The band gap is 0 eV for LaRuSn₃, 1.36 eV for Li₂CoSn₃S₈, 1.55 eV for Cu₂BaSnSe₃S, 1.3 eV for Tl₂SnSe₃, 0.49 eV for HfNiSn and 1.07 eV for SnZrSe₃.